Some typical values of the band gap are 4.74 eV for Ni₃(PO₄)₂ and 0 eV for NiHf₂.